Table 1. Band gap of some solids
Material	E_g (eV)
GaN	3.4
Nb3Al2N	0
C10H4N4S4	2.61
MoN	0
BiNa	0
NaAl11O17	6.0
Na	0
NaSbTe2	0.47
Na3C3N3O3	5.06
NaNbO3	3.4